Cu2GeS1.8Se1.2
Energy gap: 1.43 eV

Cu2.07Zn1.06Ge0.86Si0.10Se4
Energy gap: 1.36 eV

La₅Ge₃
Energy gap: 0 eV

Tl₂Ge₂Se₅
Energy gap: 2.0 eV

Hg₂GeTe₄
Energy gap: 0.4 eV

copper cadmium germanium sulfide (Cu₂CdGeS₄)
Energy gap: 2.05 eV